Laboratory data

- V3Si (Pm-3n): Superconducting transition temperature of A15 V3Si(1-x)Ga(x) with half of the Si replaced by Ga (x = 0.5): lower end of the reported range of 8.6 to 11.9 K: value (lab-measured) 8.6 K
- Mn3AlC (Pm-3m): Curie temperature of Mn3AlC: second-order transition from ferromagnetic order (below) to the paramagnetic state (above): value (lab-measured) 287 K
- Sr(CoAs)2 (I4/mmm): Néel temperature of the helical antiferromagnetic order induced by replacing 20% of Co with Ni (undoped SrCo2As2 does not order): value (lab-measured) 10.79 K
- W (Im-3m): Approximate Curie-Weiss temperature theta of the local moments of Co dissolved in bcc W at 0.53 and 1.05 at.% Co, with chi - chi0 = C/(T - theta); negative is antiferromagnetic-like, and it is not an ordering temperature: value (lab-measured) -11 K
- C20H20F6O4PS12 (P-1): Charge-ordering (insulator-to-insulator) transition temperature of β″-(DODHT)2PF6 at ambient pressure; applying hydrostatic pressure suppresses this transition: value (lab-measured) 255 K
- GaN (P63mc, film): Curie temperature (ferromagnetic order) of wurtzite GaN with 6.3% of Ga replaced by Mn: value (lab-measured) 8 K
- Mn2In2O7 (Fd-3m, powder): Curie-Weiss temperature of pyrochlore In2Mn2O7 (positive means net ferromagnetic Mn-Mn exchange; the sample orders ferromagnetically at 120 K), as quoted from Raju et al. 1994: value (lab-measured) 150 K
- U(SiRu)2 (I4/mmm): Onset temperature of magnetic order, seen by muon spin relaxation, in URu2Si2 with 50% of the U replaced by Y (U0.5Y0.5Ru2Si2); the order parameter does not saturate down to 5 K: value (lab-measured) 17 K